ZnIn2Te4 has a 1.4 eV band gap. How wide is the band gap in Cu2ZnSn0.5Ge0.5S4? It's approximately 1.94 eV. ZnS0.5Te0.5 is known to have a band gap of approximately 2.36 eV. Li2ZnGeS4's band gap is 4.07 eV.